Ce3PdIn11 is a metal, with no band gap. The band gap of Pd is 0 eV, as it is metallic. It takes 0.22 eV to lift an electron across the band gap of SrPd3O4. Pd0.5Co0.5 is a metal ($E_g$ = 0 eV).